Another example is Sr3.00N0.92O0.060Sb1.00, with a band gap of 1.15 eV. YTaN2O is known to have a band gap of approximately 2.1 eV. C7H8N2O2 possesses a band gap of approximately 2.49 eV. Molybdenum mononitride has no band gap: it is a metal. Lanthanum tungsten nitride (LaWN3) is a semiconductor whose band gap is around 1.2 eV. Al23O27N5 is characterized by a band gap of 6.2 eV.